| Material | Eg (eV) |
|---|---|
| Rh₂O₃ (I) | 1.4 |
| MoRh₂ | 0 |
| LaRhSn | 0 |
| LaRh₃B | 0 |
| NbPRh | 0 |
| RhBe₂ | 0 |
| InRh₂U₂ | 0 |
| lanthanum rhodium oxide (LaRhO₃) | 1.6 |
| CeRh | 0 |
| Bi₄Rh | 0 |